[measured] Mo3Se4 (R-3): Te content x at which the hexagonal c lattice constant of Mo6Se8-xTex (Te in place of Se) is smallest: c first shrinks from x = 0 to this x (one Se atom in 8 replaced), then grows with further Te up to x = 8: value = 1 Te atoms per Mo6Se8-xTex formula (x)